Gap
- SnWO₄ (α): 1.7 eV
- Pb₂WO₅ (C2/m): 3.9 eV
- K₃WO₃F₃: 4.3 eV
- OsW₂: 0 eV